Experimental results

| formula | unit cell, lab-measured |
|---|---|
| Lu5Te2Au2 (Cmce, 293 K) | a = 15.056 Å, b = 7.749 Å, c = 7.755 Å, 25.13 Å³ per atom |
| Nb0.6Ta0.4Se2 (P63/mmc) | a = 3.441 Å, c = 12.62 Å |
| LaMnO3 (Pnma, orthorhombic perovskite) | a = 5.542 Å, b = 5.732 Å |
| NiMn2Sn (Fm-3m, 295 K) | a = 6.103 Å |
| Eu3Al12Rh4 (P63/mmc, 293 K) | a = 8.876 Å, c = 9.612 Å, 17.26 Å³ per atom |
| TcO3F (P21/c, 158 K) | a = 5.689 Å, b = 5.069 Å, c = 9.305 Å |
| Cs3Mo2Cl9 (P63/mmc) | a = 7.325 Å, c = 17.513 Å, 29.07 Å³ per atom |
| CaAl4O7 (C2/c, 295 K) | 12.42 Å³ per atom |
| Be2SiO4 (R-3) | a = 12.472 Å, c = 8.253 Å |
| CaSO4 (Cmcm) | a = 6.97 Å, b = 6.24 Å, c = 6.98 Å, 12.65 Å³ per atom |
| Lu2Si2O7 (C2/m, 293 K) | 12.51 Å³ per atom |
| CaNiGeH (P4/nmm) | a = 4.004 Å, c = 7.765 Å, 15.56 Å³ per atom |
| C13H8 (P-1, 123 K) | 9.28 Å³ per atom |
| Sr2GaO3CuS (P4/nmm, powder) | a = 3.864 Å |
| CsMoP2O8 (P21/c) | 15.10 Å³ per atom |
| HfTl2PbSe4 (C2/c, 296 K) | 27.82 Å³ per atom |
| Na2MnH4(SeO5)2 (P21/c) | a = 5.915 Å, b = 13.325 Å, c = 5.702 Å |
| ZrO2 (Pbca, powder) | a = 10.086 Å, b = 5.261 Å, c = 5.091 Å |
| FeH12N3F6 (P212121) | a = 9.11 Å, b = 9.11 Å, c = 9.11 Å, 8.59 Å³ per atom |
| Fe2H3C2N3F5 (Imma, 296 K) | a = 7.49 Å, b = 9.155 Å, c = 9.464 Å, 10.82 Å³ per atom |
| Fe2SiO4 (Pnma, powder) | a = 10.488 Å, b = 6.098 Å, c = 4.822 Å |
| SrSi2 (P4332) | a = 6.515 Å, 23.04 Å³ per atom |
| C3H2 (P21/c, 293 K) | 9.61 Å³ per atom |
| Co2Ti0.4V0.6Al (Fm-3m) | a = 5.787 Å |